Take the gap of InAs0.76P0.24 to be around 0.61 eV. CuGe₂P₃ possesses a gap of 0.9 eV. $E_g$(C₂₂H₁₈NPCuI) = 2.3 eV. With a gap of 0.25 eV, FePS is a narrow-gap material. What is the gap of RhP? It has none, as it is a metal. The valence and conduction bands of Cd3As1.32P0.68 are separated by 0.23 eV.